For Bi(BO₂)₃, the energy gap is approximately 4.55 eV.

For ErV₂BiO₈, the energy gap is around 2.63 eV.

CaPd₂Bi₂ has no energy gap: it is a metal.

Mg3Sb1.5Bi0.5 is a narrow-gap material. Its energy gap is about 0.28 eV.

It takes 0.27 eV to lift an electron across the energy gap of bismuth triselenide.

Consider Pb₇Bi₄Se₁₃, which has an energy gap of around 0.29 eV.